The forbidden gap in TlBiP₂Se₆ amounts to 1.23 eV. It takes about 2.62 eV to lift an electron across the forbidden gap of BaIn₂Se₄.